Measured properties

Nb (Im-3m) | experimental | unit cell a = 3.34 Å, 18.6 Å³ per atom
NaEuAsS4 (Ama2, 100 K) | experimental | unit cell a = 10 Å, b = 9.96 Å, c = 6.76 Å, 24.1 Å³ per atom
Mo6PbBr14 (Pn-3) | experimental | unit cell a = 13.5 Å, 29.3 Å³ per atom
Ag2O (Pn-3m) | experimental | unit cell a = 4.76 Å, 18.0 Å³ per atom
H10C5N2F2 (C2/c, 100 K) | experimental | unit cell 8.6 Å³ per atom
C9H5ClN (P21/c, 113 K) | experimental | unit cell 10.1 Å³ per atom
Na2CuSi4O10 (P-1) | experimental | unit cell 12.6 Å³ per atom
C2H3 (P-1, 129 K) | experimental | unit cell 8.0 Å³ per atom
MnSbNi2 (Fm-3m) | experimental | unit cell a = 6 Å
FeAs (Pnma, orthorhombic MnP-type, Pnma setting, 300 K) | experimental | unit cell a = 5.44 Å, b = 3.37 Å, c = 6.03 Å
Ca5P8 (C2/m) | experimental | unit cell c = 7.48 Å
Ca0.3Sr0.7TiGeO5 (P21/c, 298 K) | experimental | unit cell b = 9.01 Å
CsClF4 (C2/c, 100 K) | experimental | unit cell a = 10.91 Å, b = 5.43 Å, c = 8.41 Å
Hg3Se2Br2 (C2/m) | experimental | unit cell a = 17.53 Å, b = 9.41 Å, c = 9.78 Å
CoP1.5As1.5 (Im-3, 295 K) | experimental | unit cell a = 7.96 Å
C6H6O7 (P212121, 292 K) | experimental | unit cell a = 6.27 Å, b = 8.66 Å, c = 13.5 Å, 9.6 Å³ per atom
C20H20AsF6O4S12 (P-1, 293 K) | experimental | unit cell a = 5.75 Å, b = 9.43 Å, c = 15.87 Å
ZrRh (Pnma) | experimental | unit cell a = 6.63 Å, b = 4.41 Å, c = 5.38 Å, 19.7 Å³ per atom
Er2Ti2O7 (Fd-3m, powder, cubic pyrochlore, 300 K) | experimental | unit cell a = 10.07 Å
Os2C6SO6 (P-1) | experimental | unit cell 17.2 Å³ per atom
LiFePO4 (Pnma, 293 K) | experimental | unit cell a = 10.34 Å, b = 6.01 Å, c = 4.69 Å, 10.4 Å³ per atom
C4H6LiN3O6 (P-1, 298 K) | experimental | unit cell 9.6 Å³ per atom
Cu2SrSiS4 (P31, powder) | experimental | unit cell a = 6.07 Å, c = 15.14 Å
BaTe3O7 (P21/c, 293 K) | experimental | unit cell 16.4 Å³ per atom
InCuS2 (I-42d) | experimental | unit cell a = 5.52 Å, c = 11.12 Å, 21.2 Å³ per atom
NdMn6Ge6 (P6/mmm, 300 K) | experimental | unit cell a = 5.26 Å
HfCuSiAs (P4/nmm) | experimental | unit cell a = 3.63 Å, c = 9.6 Å
NaGa4 (I4/mmm) | experimental | unit cell a = 4.22 Å, c = 11.19 Å, 20.0 Å³ per atom
LaFeAsO (P4/nmm, powder, tetragonal ZrCuSiAs-type, 300 K) | experimental | unit cell a = 4.04 Å
CH2O (P32, 293 K) | experimental | unit cell a = 7.17 Å, c = 12.74 Å, 7.9 Å³ per atom
YbInAu (P-62m, 293 K) | experimental | unit cell a = 7.71 Å, c = 4.03 Å, 23.1 Å³ per atom
LiMn2O4 (Fd-3m) | experimental | unit cell a = 8.24 Å, 10.0 Å³ per atom